| Material | $E_g$ (eV) |
|---|---|
| TiSe2 | 0.08 |
| Sr2TiO4 | 3.52 |
| Zn2TiO4 | 3.44 |
| Ti0.993V0.007O2 | 3.18 |
| Na2La2Ti3O10 | 3.5 |
| TiAl | 0 |